The conduction band of FeOCl lies 1.9 eV above its valence band. K3GeS3(OH)(H2O) is known to have a band gap of approximately 3.7 eV. What is the band gap of Sm2Ti2S2O5? It is 2.0 eV. For SbO2, E_g = 3.26 eV. Bi3SbO7 possesses a band gap of approximately 2.71 eV. The band gap in YVO4 amounts to 3.7 eV. For Na2Ti6O13, the band gap is 3.5 eV. For NaIn0.9Fe0.1O2, E_g = 2.8 eV. Take the band gap of Cd2Os2O7 to be around 0.08 eV. HoCrO3 has a band gap of 3.29 eV.